Laboratory data

FeCo2Ge (Fm-3m) was studied experimentally, and its net moment equals 5.74 μB per formula unit.
As measured, CeRh3B2 (P6/mmm, in the basal plane, at a low temperature, by magnetic susceptibility) is found to have a net moment of 0.45 μB per formula unit.
MnB (Pnma, at 10 K, by vibrating-sample magnetometry, on a single crystal) was studied experimentally, and its net moment equals 1.84 μB per formula unit.
As measured, FeB (Pnma, from magnetic isotherms, on a polycrystal) is found to have a net moment of 1.1 μB per formula unit.
As measured, O7V2Yb2 (Fd-3m, give or take 0.1, at 4.2 K, by bulk magnetic measurements) is found to have a net moment of 5.3 μB per formula unit.
Ba2NaOsO6 (Fm-3m, roughly, the net moment of a canted antiferromagnet, at a low temperature, by magnetisation measurements, on a single crystal) was studied experimentally, and its net moment equals 0.2 μB per formula unit.
As measured, Fe2B (I4/mcm, at a low temperature, by magnetometry, on a single crystal) is found to have a net moment of 3.8 μB per formula unit.
UCoGe (Pnma, extrapolated to 0 K, at 2 K and above, by SQUID magnetometry, on an annealed single crystal) was studied experimentally, and its net moment equals 0.06 μB per formula unit.
As measured, AlVCo2 (Fm-3m) is found to have a net moment of 1.95 μB per formula unit.
As measured, Co2MnSn (Fm-3m, at 5 K, by SQUID magnetometry, on a polycrystal) is found to have a net moment of 5.03 μB per formula unit.
As measured, UPS (P4/nmm, along c, at 20 K, by vibrating-sample magnetometry, on a single crystal) is found to have a net moment of 1.03 μB per formula unit.
Co2FeSi (Fm-3m, at 5 K, by SQUID magnetometry, on a polycrystal) was studied experimentally, and its net moment equals 5.97 μB per formula unit.
PrFe4As12 (Im-3, in a field of 5.5 T, at 2 K, by magnetisation, on a single crystal) was studied experimentally, and its net moment equals 2.3 μB per formula unit.
As measured, Cu4Ge4U3 (Immm, along a, on a single crystal) is found to have a net moment of 5.1 μB per formula unit.
As measured, Pd2MnSn (Fm-3m) is found to have a net moment of 4.23 μB per formula unit.